| Compound | $E_g$ (eV) |
|---|---|
| Ga1.4In0.6O3 | 3.98 |
| Cs2Ga2S5 | 2.91 |
| AgGaGe2Se6 | 2.15 |
| gallium(III) sulfide (Ga2S3) | 2.84 |